The band gap in Eu(MgBi)2 amounts to 0.3 eV.

The band gap in Pb7Bi4Se13 amounts to about 0.29 eV.

It takes about 0.25 eV to lift an electron across the band gap of SiBiTe3.

Consider C24H56BiI9N4, which has a band gap of 1.58 eV.

Cs3Bi0.8Sb1.2Br9 has a band gap of 2.45 eV.

For Ba5In4Bi5, the band gap is zero.

The conduction band of Bi4B2O9 lies 3.02 eV above its valence band.

How wide is the band gap in RbBiS2? It's 1.36 eV.

Another example is Bi2Te2Se, with a band gap of 0.3 eV.

The band gap of OsBe2 is 0 eV, as it is metallic.